Measured properties

In the laboratory, InAs (F-43m) shows a nanoindentation hardness of 5 GPa.